B6P has a bandgap of 3.3 eV.

Ba5(BO3)3F's bandgap is 5.3 eV.